As₄U₃ is a metal (E_g = 0 eV).

LiZnAs is a semiconductor whose band gap is 1.51 eV.